Forbidden gap
- Na₂SrGeS₄: 3.8 eV
- Ba₂Sb₂O₂S₃: 2.78 eV
- Tm₂S₃: 2.43 eV
- HgSb₄S₈: 1.68 eV
- Dy₃GaS₆: 2.8 eV
- SnS0.34Se1.66: 1.41 eV
- SnS: 1.08 eV
- GeS0.79Se0.21: 1.49 eV
- HgGaInS₄: 2.41 eV
- SbSI: 1.84 eV